[measured] AlGaAs2 (F-43m): Thermal barrier for recapture of a free conduction electron by the Se DX centre in Se-doped AlxGa1-xAs (positive; tabulated for the alloy with no Al fraction stated): value = 0.18 eV
[measured] CaF2 (Fm-3m, 300 K): Photon energy of the lower of two partly resolved ultraviolet absorption maxima (the other is at 6.45 eV) that Cr doping adds inside the gap of CaF2, tentatively assigned to the 3d4 to 3d3 4s transition of Cr2+ (300 K, 0.3 to 2 mol% Cr in the melt); not a band gap: value = 6.2 eV
[measured] Cs2AgBiBr6 (Fm-3m): Narrowing of the indirect band gap (positive = smaller gap), from 1.98 eV in crystals grown at 60 °C to 1.72 eV in crystals grown at 150 °C. The authors hypothesise that greater Ag-Bi site disorder causes it; the degree of disorder was not measured, and both crystals diffract as the ordered double perovskite: value = 0.26 eV
[measured] BeSe (F-43m, film, 80 K): Band-gap bowing parameter C of zinc-blende Be(1-x)Cd(x)Se, defined by Eg = (1-x)Eg(BeSe) + x Eg(CdSe) - x(1-x)C, so a positive C puts the gap below the straight line between BeSe and CdSe. Estimated from the 80 K photoluminescence of a 100 nm layer with Cd fraction x of about 0.54, together with Cd-rich quantum-well data: value = 4.5 eV